Experimental results

## BaAlGeH (P3m1, powder)
Measured results
unit cell: c = 5.213 Å

## K2InH2Cl5O (Pnma)
Measured results
unit cell: a = 13.905 Å, b = 9.952 Å, c = 7.185 Å, 22.60 Å³ per atom

## Nd3InO (Pm-3m, powder)
Measured results
unit cell: a = 4.934 Å

## YCo4Fe (P6/mmm)
Measured results
unit cell: a = 4.95 Å, c = 4.02 Å

## C12H16Cl2CuN4O2 (P-1, 123 K)
Measured results
unit cell: 10.06 Å³ per atom

## Al(BMo)2 (Cmmm, powder)
Measured results
unit cell: a = 3.079 Å, b = 11.52 Å, c = 3.144 Å

## CsLuNb6Cl18 (P-31c)
Measured results
unit cell: a = 9.188 Å, c = 17.168 Å, 24.14 Å³ per atom

## Pb2FeNbO6 (Cm, 300 K)
Measured results
unit cell: a = 5.68 Å, b = 5.672 Å, c = 4.027 Å

## AsS (P21/c, 293 K)
Measured results
unit cell: 25.10 Å³ per atom

## FeAs2 (Pnnm)
Measured results
unit cell: a = 5.3 Å, b = 5.984 Å, c = 2.882 Å, 15.23 Å³ per atom

## Ca1.00Mg0.01As1.96P0.03S0.01H3.98O8 (P-1)
Measured results
unit cell: a = 8.561 Å, b = 7.693 Å, c = 5.721 Å

## Er2SiO5 (P21/c)
Measured results
unit cell: 12.28 Å³ per atom

## H4C5SN4 (Ibam, 298 K)
Measured results
unit cell: a = 13.153 Å, b = 14.597 Å, c = 6.584 Å, 11.29 Å³ per atom

## C22H32S4 (P-1, 293.2 K)
Measured results
unit cell: a = 6.387 Å, b = 14.408 Å, c = 6.32 Å

## C2H2O3N4 (P21/c, 150 K)
Measured results
unit cell: 10.26 Å³ per atom

## RuP4 (P-1)
Measured results
unit cell: b = 7.145 Å

## Dy2Ni2In0.8Ga0.2 (P4/mbm, 295 K)
Measured results
unit cell: a = 7.357 Å, c = 3.66 Å

## CaMn6SiO12 (I41/acd)
Measured results
unit cell: a = 9.45 Å, c = 18.84 Å, 10.52 Å³ per atom

## C2H3O4N4 (P21, 294 K)
Measured results
unit cell: 10.09 Å³ per atom

## La2Cu2O5 (Pbam, 296 K)
Measured results
unit cell: a = 5.546 Å, b = 10.472 Å, c = 3.88 Å, 12.52 Å³ per atom

## Te2O5 (P21)
Measured results
unit cell: 13.85 Å³ per atom

## Li3GaP2 (Cmce)
Measured results
unit cell: a = 11.584 Å, b = 11.781 Å, c = 5.813 Å

## Na2CrNiF7 (Imma)
Measured results
unit cell: a = 7.183 Å, b = 10.224 Å, c = 7.414 Å, 12.37 Å³ per atom

## LaFeTeO6 (P-3, powder)
Measured results
unit cell: a = 5.203 Å

## H3C3N (Pbca, 293 K)
Measured results
unit cell: a = 6.043 Å, b = 13.386 Å, c = 14.359 Å, 10.37 Å³ per atom

## KSrB5O9 (P21/c, 296 K)
Measured results
unit cell: 11.84 Å³ per atom

## Fe(BW)2 (P4/mbm)
Measured results
unit cell: a = 5.69 Å, c = 3.162 Å

## SrPtPb (Pnma, powder)
Measured results
unit cell: a = 7.664 Å, b = 4.77 Å, c = 8.267 Å

## ErRh2Si2 (I4/mmm, powder)
Measured results
unit cell: a = 4.025 Å

## Sm0.55Y0.45S (Fm-3m, 295 K)
Measured results
unit cell: a = 5.66 Å

## H4C2SeSO2 (Pc, 173 K)
Measured results
unit cell: 11.87 Å³ per atom

## Co0.625Cr0.375Fe2O4 (Fd-3m, cubic spinel)
Measured results
unit cell: a = 8.364 Å